The gap of Bi0.5Na0.5TiO3 is about 3.3 eV.

Bi2Rb has no gap: it is a metal.

Bismuth oxide fluoride (BiOF) is a wide-gap material with a gap of about 3.6 eV.

Consider BiSnSbO6, which has a gap of approximately 2.83 eV.

It takes 2.0 eV to lift an electron across the gap of bismuth dioxide.

Another example is SnBi2S4, with a gap of 0.54 eV.